As3Pd5 is a metal, with no energy gap. PuPd3 is metallic, so its energy gap is 0 eV.